Table 4. Bandgap of some solids
Material	Eg (eV)
Li₅AlSe₄	3.65
Li₂CdSiS₄	3.76
C₆Li	0
Li₃Ge₃Se₆	2.08
trilithium bismuthide (Li₃Bi)	0.7
LiCu₃TiTe₄	1.34
LiBa₂GaS₄	3.54
lithium indium disulfide (LiInS₂)	3.57
Li₂CdSnS₄	3.26
lithium iridate (Li₂IrO₃)	0.34